Table 2. Band gap of some solids
Material	Eg (eV)
GdV2BiO8	2.6
Hg3Bi2S2Cl8	3.26
Ba2BiInS5	1.55
bismuth selenoiodide	1.32
Bi5O7I	2.59
BiOBr0.625I0.375	1.84
uranium dibismuthide	0
Bi2OS2	0.99
bismuth(III) iodide (BiI3)	1.7
magnesium bromide (MgBr2)	8.2